Band gap
- Cd0.9Be0.1Te: 1.72 eV
- CdYb2S4: 2.5 eV
- BaCd2P2: 1.46 eV
- CsCe2CuSe4: 1.55 eV